Laboratory data

| composition | value [10^-5 strain], measured |
|---|---|
| CrSBr (Pmmn, nanostructure, 15 nm, 1.7 K): Saturation magnetostriction of a suspended 15 nm CrSBr flake at 1.7 K and zero gate voltage: size of the in-plane strain change, averaged over a and b, when a field turns the layer-alternating antiferromagnet into the state with all Cr spins parallel. Given as a magnitude | 2.3 |